Laboratory data

- Eu11Zn6As12 (C2/m, by magnetic susceptibility, on a single crystal): Néel temperature (experimental) 22 K